Zr75Rh25 is a metallic conductor, and has no bandgap. RhSi3Th has a bandgap of 0 eV. It is a metal. It takes around 0.4 eV to lift an electron across the bandgap of RhAsSb. Cr3Rh has a bandgap of 0 eV. It is a metal. For Mo0.8Rh0.2, the bandgap is zero. What is the bandgap of La2Rh3Ge5? It has none, as it is a metal.